What is the band gap of NaAu(IO3)4? It is 2.6 eV.

Au0.5Pt0.5 is a metal ($E_g$ = 0 eV).